BaCo₂Al₉ is metallic, so its band gap is 0 eV.

For Li₅AlSe₄, the band gap is 3.65 eV.